Reported measurements

Experiment gives Si (Fd-3m, 298 K) an elastic constant C11 of 166 GPa.

Experiments find that Cu0.9977Au0.0023 (Fm-3m) has an elastic constant C11 of 170 GPa.